Table 4. Bandgap of some solids
Material	E_g (eV)
BaScCuS3	2.06
Al2Sc	0